## BaTiO3 (P4mm, polycrystal): Enthalpy absorbed on heating through the ferroelectric tetragonal to paraelectric cubic transition (peak at 392.4 K) with 20% of Ba replaced by Ca
Experimental results
value: 0.52 J/g